The band gap is 2.24 eV for Cu0.675Ga0.62Ge0.365S2, 0 eV for Cu0.8Ni0.2, 0.22 eV for Hf₃Fe(CuS₄)₂, 0 eV for Mg₂Cu, 1.38 eV for CuCo₂O₄, 1.33 eV for CuBiSeCl₂, 1.32 eV for Ba₃In₂Cu₂Se₂O₅, 1.4 eV for CuTeCl, 3.2 eV for BaCuSF and 0.29 eV for Cu2.95SbSe4.